Forbidden gap
- ruthenium dioxide (RuO₂): 0 eV
- MoRuP: 0 eV